ferrous niobate
Energy gap: 2.08 eV

copper(I) ferrite (CuFeO2)
Energy gap: 1.5 eV

Li3CuO3
Energy gap: 0.88 eV

magnesium molybdate
Energy gap: 4.97 eV

rhenium trioxide (ReO3)
Energy gap: 0 eV

Hg2Nb2O7
Energy gap: 1.8 eV

cesium metavanadate
Energy gap: 3.1 eV

LaOs4As12
Energy gap: 0 eV

osmium tetraphosphide (OsP4)
Energy gap: 0.4 eV

Sb2Os
Energy gap: 0.2 eV